AsPd2 is metallic, so its bandgap is 0 eV. The conduction band of TmSbPd lies 0.09 eV above its valence band. YbPd2Si2 is metallic, so its bandgap is 0 eV. The bandgap in Rb2PdC2 amounts to 2.77 eV. Pd5P2 has a bandgap of 0 eV. It is a metal. YbPd2Sn is metallic, so its bandgap is 0 eV. Pd2ZrAl is a metal ($E_g$ = 0 eV). ErPdSb has a bandgap of 0.28 eV. Consider PdS2, which has a bandgap of around 0.7 eV. For Ta4Pd3Te16, the bandgap is zero.